The band gap is 0 eV for LaCu2Si2 and 4.82 eV for LaOI.